KYGeS4 is known to have a band gap of approximately 3.15 eV.

The valence and conduction bands of Zn3In2S6 are separated by 2.81 eV.

With a band gap of 2.4 eV, NaIn5S8 is a semiconductor.

LaBiSSeO is a semiconductor whose band gap is 0.5 eV.

HfS1.81Te0.19 is a semiconductor. Its band gap is about 0.88 eV.

BiSBr is characterized by a band gap of about 1.88 eV.

LuRuB2 is a metal, with no band gap.

Consider RuS1.95, which has a band gap of 1.36 eV.

RuSbTe is a semiconductor. Its band gap is 0.5 eV.

The band gap of RuB2 is 0 eV, as it is metallic.